LaH3 is characterized by a band gap of 1.87 eV. With a band gap of 0.73 eV, LaCd3P3 is a semiconductor.